Ba2ScTaO6
Bandgap: 4.66 eV

ScAu
Bandgap: 0 eV